{"formula": "LiPd2Sn (Fm-3m, powder, Heusler L21, 300 K)", "source": "experimental", "unit cell": "a = 6.264 Å"}
{"formula": "Ba3AlF9 (Pnma)", "source": "experimental", "unit cell": "a = 10.063 Å, b = 5.567 Å, c = 14.88 Å, 16.03 Å³ per atom"}
{"formula": "Li1.3Nb0.3Fe0.4O2 (Fm-3m, powder, cation-disordered rocksalt)", "source": "experimental", "unit cell": "a = 4.185 Å"}
{"formula": "Mn3RhGe (P213, powder, 300 K)", "source": "experimental", "unit cell": "a = 6.621 Å"}
{"formula": "Lu4CdPd (F-43m, powder)", "source": "experimental", "unit cell": "a = 13.386 Å"}
{"formula": "HoCrO3 (Pnma, powder, 295 K)", "source": "experimental", "unit cell": "a = 5.529 Å, b = 7.55 Å, c = 5.252 Å"}
{"formula": "Si3Os2 (Pbcn)", "source": "experimental", "unit cell": "a = 11.094 Å, b = 8.927 Å, c = 5.551 Å, 13.74 Å³ per atom"}
{"formula": "Fe (Fm-3m)", "source": "experimental", "unit cell": "a = 3.623 Å, 11.89 Å³ per atom"}